LaTa3O9
Band gap: 3.87 eV

Bi4Cl3IO4
Band gap: 2.24 eV

strontium orthoplumbate
Band gap: 1.75 eV

Na2Ta4O11
Band gap: 4.3 eV